Consider Li2BaGeS4, which has an energy gap of around 3.66 eV.

The energy gap of Ba1.25Sr0.75ZnWO6 is about 3.34 eV.

What is the energy gap of BaMo6Se8? It has none, as it is a metal.

The valence and conduction bands of Ba2Cd(BO2)6 are separated by around 4.59 eV.